Another example is SrCdSnSe4, with a band gap of 1.54 eV.

The accepted value for the band gap of CdSiO3 is 5.1 eV.